Sr2MnGe2O7's gap is about 3.5 eV.

Ba2Mn2Sb2O possesses a gap of approximately 0.59 eV.

It takes 0.41 eV to lift an electron across the gap of BaMn2Sb2.

Manganese silicon nitride (MnSiN2)'s gap is around 3.5 eV.

Manganous oxide (MnO) is a wide-gap material. Its gap is about 3.6 eV.

The gap of manganese monosilicide is 0 eV, as it is metallic.